Reported measurements

formula, source, shear modulus [GPa]
"ZnSb (Pbca, 300 K)", lab-measured, 32
"Mg2SiO4 (Pnma, 295 K)", lab-measured, 81
"V (Im-3m, by shock compression)", lab-measured, 48
KZnF3 (Pm-3m), lab-measured, 39